What is the forbidden gap of LaY? It has none, as it is a metal. Y₂Mo₄O₁₅ exhibits a forbidden gap of approximately 3.5 eV. The forbidden gap of YMnO₃ is 1.28 eV. It takes 2.45 eV to lift an electron across the forbidden gap of YH₃.